The bandgap is 0 eV for PtCo, 0 eV for Co4Sc5Si10, 0 eV for CoGeY, 0 eV for Co2CrAl, 3.55 eV for CoGa2O4 and 0 eV for SrCo2Al9.